| Material | $E_g$ (eV) |
|---|---|
| CeRu4As12 | 0.1 |
| Na0.2K0.8AsSe2 | 2.07 |
| Ca5As2(NH)2 | 2.01 |
| Tl3AsS4 | 1.8 |
| ZnAs | 0.9 |
| ZnAs2 | 0.92 |
| Cs3BAs2 | 1.8 |
| Pb9As4S15 | 1.6 |
| In0.821Ga0.179As | 0.54 |
| RhAs2 | 1.15 |